$E_g$(distrontium iridium tetroxide) = 0.62 eV. Rb2Ba(MoO4)2 is a wide-gap material. Its band gap is 4.4 eV. What is the band gap of barium molybdate (BaMoO4)? It is around 4.43 eV. Take the band gap of SrSi2O2N2 to be about 5.88 eV.